Copper(II) tantalate (CuTa₂O₆) has a 2.4 eV band gap.

Ga₂SnTa₅ is a metallic conductor, and has no band gap.

What is the band gap of Ta₂Re₃? It has none, as it is a metal.

For SnTaS₂, the band gap is zero.